Some typical values of the energy gap are 2.2 eV for La₅Ti₂AgS₅O₇, 2.25 eV for K₆Sb₁₂O₁₈(SbS₃)₂, 1.5 eV for LaZnPO, 3.1 eV for CsVO₃, 3.8 eV for K₂SrTa₂O₇ and 5.3 eV for Gd₂O₃.